Values from experiment

[experimental] ZrSe3 (P21/m): Shift of the transient-absorption peak that tracks the b-polarised direct exciton (near 1.78 eV, not the indirect gap) per 1% uniaxial strain along the b axis [010], linear fit from -0.7% to +0.65%; tensile strain is positive and gives a blueshift: value = 93 meV/%